Ni3V2O8 (Cmce, powder, along a, 299 to 873 K) by measurement -> linear thermal expansion coefficient 11.62 10⁻⁶/K
Na0.98Fe0.5Co0.5O2 (R-3m, in the basal plane, 300 K) by measurement -> linear thermal expansion coefficient 7.9 10⁻⁶/K
Al2Si2PbO8 (C2/c, 293 to 973 K) by measurement -> linear thermal expansion coefficient 4.2 10⁻⁶/K
Mg (P63/mmc, 293 K) by measurement -> linear thermal expansion coefficient 25.4 10⁻⁶/K
GaP (F-43m, 295 K) by measurement -> linear thermal expansion coefficient 4.65 10⁻⁶/K
TiC0.1N0.9 (Fm-3m, 298 to 1273 K) by measurement -> linear thermal expansion coefficient 9.45 10⁻⁶/K
PbWO4 (I41/a, in the basal plane, 298 to 1173 K) by measurement -> linear thermal expansion coefficient 12.8 10⁻⁶/K
Tm2O3 (Ia-3, polycrystal, 298 to 2653 K) by measurement -> linear thermal expansion coefficient 8.7 10⁻⁶/K
Zr2SB (P63/mmc, polycrystal, 99.03% dense, 295 to 1473 K) by measurement -> linear thermal expansion coefficient 7.64 10⁻⁶/K
TiO2 (P42/mnm, along c, at 298 K, by synchrotron x-ray diffraction, on a powder) by measurement -> linear thermal expansion coefficient 9.37 10⁻⁶/K
BN (P63/mmc, powder, hexagonal layered, AA' stacking, 298 to 1280 K) by measurement -> linear thermal expansion coefficient 13.2 10⁻⁶/K
Tc (P63/mmc, 293 K) by measurement -> linear thermal expansion coefficient 8.175 10⁻⁶/K